Pb0.67La0.22TiO3 possesses an energy gap of approximately 3.26 eV. Nb3Pb has no energy gap: it is a metal. CsPb2Br5 (E_g = 3.4 eV) is a wide-gap material. PbVO3Cl exhibits an energy gap of 2.25 eV. What is the energy gap of NbPbS3? It has none, as it is a metal. Au2Pb has no energy gap: it is a metal.